Bandgap
- BaBrI: 5.58 eV
- Cs3Bi0.4Sb1.6Br9: 2.47 eV
- Nb₃Br₈: 0.37 eV
- NiBr₂: 3.5 eV